SrGa2Te4 has a wider energy gap (0.93 eV) than SrPd3O4 (0.22 eV).